Another example is Rb₂SnBr₃Cl₃, with a band gap of approximately 3.14 eV.

How wide is the band gap in CuBiSeCl₂? It's around 1.33 eV.